With a forbidden gap of approximately 4.36 eV, ZnTa2O6 is a wide-gap material. Ca3V2O8's forbidden gap is 3.55 eV.